By experiment, one obtains for Cu2ZnSn0.7Si0.3Se4 (I-42m) a unit cell of a = 5.663 Å. Measurements on Zn0.7192Fe0.2808S (P63mc) yield a unit cell of a = 3.837 Å, c = 6.282 Å. By experiment, one obtains for TbMgNi3Co (F-43m, 295 K) a unit cell of a = 7.033 Å. By experiment, one obtains for GdSi (Pnma) a unit cell of a = 7.973 Å, b = 3.858 Å, c = 5.753 Å, 22.12 Å³ per atom. By experiment, one obtains for LiIO3 (P42/n) a unit cell of a = 9.66 Å, c = 6.21 Å, 14.49 Å³ per atom. By experiment, one obtains for K4LiIO6 (Pbca) a unit cell of a = 9.982 Å, b = 11.189 Å, c = 13.122 Å, 15.27 Å³ per atom. Measurements on Nb2Tl3CuSe12 (P21/c, 175 K) yield a unit cell of 26.09 Å³ per atom. Measurements on MnC10SO4F5 (P21/c, 133 K) yield a unit cell of 14.10 Å³ per atom.